The forbidden gap of Cr3Ru is 0 eV, as it is metallic. Nb0.6Ru0.4 is a metal, with no forbidden gap. How wide is the forbidden gap in Ru2Ge3 (high-temperature)? It's about 0.34 eV. The forbidden gap of CeRuSi is 0 eV, as it is metallic. For YRuO3, Eg = 0.07 eV. Eg(ruthenium diantimonide (RuSb2)) = 0.3 eV.